CdSnO3 exhibits a band gap of around 3.0 eV. What is the band gap of Sn (white)? It has none, as it is a metal. ZnSnAs2 has a band gap of around 0.7 eV. SnS1.62Se0.38 is known to have a band gap of around 1.79 eV. The band gap of LiSn is 0 eV, as it is metallic. For Cu2CdSnS4, the band gap is 1.38 eV.